Some typical values of the band gap are 2.27 eV for Li2HgGeSe4, 3.34 eV for K10Zn4Ge4S17, 0 eV for V11Ge8, 1.61 eV for Cu2CdGeS1.6Se2.4, 0 eV for LaGe and 2.3 eV for Cu0.68Ga0.64Ge0.35S2.